Nb2P5 is a metallic conductor, and has no band gap.

Ca2P2O7's band gap is around 8.3 eV.

NbP is a metal (E_g = 0 eV).

KPAuSe3 is known to have a band gap of 1.93 eV.